How wide is the band gap in NaYbS2? It's 2.7 eV.

YbB6 is characterized by a band gap of 0.3 eV.

The band gap of YbAlO3 is 5.0 eV.

E_g(YbNbO4) = 4.9 eV.